Measured properties

| compound | Poisson's ratio, experimental |
|---|---|
| InP (F-43m) | 0.29 |